- H3C5N3 (P212121, 295 K): unit cell (measured) a = 3.971 Å, b = 8.128 Å, c = 16.071 Å, 11.79 Å³ per atom
- CuS (P63/mmc, 295 K): unit cell (measured) a = 3.792 Å, c = 16.342 Å, 16.96 Å³ per atom
- Ni0.446Pt0.554 (Fm-3m): unit cell (measured) a = 3.77 Å
- SrCaPb (Pnma): unit cell (measured) a = 8.509 Å, b = 5.189 Å, c = 9.74 Å
- NaMnSi2O6 (C2/c): unit cell (measured) 10.60 Å³ per atom
- La2Mn2Se2O3 (I4/mmm, powder, 295 K): unit cell (measured) a = 4.141 Å, c = 18.859 Å
- Ru0.503Rh0.497 (P63/mmc): unit cell (measured) a = 2.712 Å, c = 4.312 Å
- CaSO4 (Cmcm, powder, 295 K): unit cell (measured) b = 6.242 Å